By experiment, one obtains for Ba2HoSbO6 (Fm-3m, powder) a unit cell of a = 8.41 Å.
Measurements on ScTeO3F (Pnna) yield a unit cell of c = 5.5 Å.
By experiment, one obtains for GeO2 (P42/mnm, powder) a unit cell of a = 4.41 Å, c = 2.86 Å.
Measurements on Ho3In2Ga3O12 (Ia-3d, powder, cubic garnet, 300 K) yield a unit cell of a = 12.56 Å.
By experiment, one obtains for Hf0.8Zr0.2C0.96 (Fm-3m) a unit cell of a = 4.65 Å.
Measurements on Al6C3N2 (R3m) yield a unit cell of a = 3.25 Å, c = 40.03 Å, 11.1 Å³ per atom.
By experiment, one obtains for Co2SiO4 (Pnma, powder) a unit cell of a = 10.28 Å.
Measurements on SrZnSO (P63mc, powder) yield a unit cell of a = 3.91 Å, c = 11.61 Å.